{"formula": "Li (Im-3m, 298 K)", "source": "experimental", "bulk modulus [GPa]": 11.9}